Some typical values of the gap are 0 eV for Nb3Au, 2.2 eV for NiNb2O6, 2.36 eV for Sr2CrNbO6, 1.8 eV for Rb7NbAs4, 2.7 eV for NbCl5, 3.25 eV for CsBa2Nb3O10, 0 eV for Nb2InC, 0 eV for Nb4Sn, 0 eV for Nb2Ru3 and 3.46 eV for Na0.5Bi2.5Nb2O9.